Values from experiment

- HoCu5.67Ga6.33 (I4/mmm, 298 K): unit cell (lab-measured) a = 8.6 Å, c = 5.166 Å
- BeTl2F4 (Pnma, 200 K): unit cell (lab-measured) a = 7.7 Å, b = 5.867 Å, c = 10.404 Å, 16.79 Å³ per atom